What is the bandgap of CrTe? It has none, as it is a metal.

Cr is metallic, so its bandgap is 0 eV.

Bi2CrO6 possesses a bandgap of 2.05 eV.

Another example is CrO3, with a bandgap of around 2.0 eV.

GdCrO3 has a 3.21 eV bandgap.

AgCrSe2 and ErCrO3 have bandgaps of 0.5 and 3.28 eV, respectively.

BaCr2As2 is a metallic conductor, and has no bandgap.

CrI3 possesses a bandgap of 1.2 eV.

Cr3Ru has a bandgap of 0 eV. It is a metal.